CaAlSi is a metal ($E_g$ = 0 eV). Ca₃SiO ($E_g$ = 0.87 eV) is a semiconductor.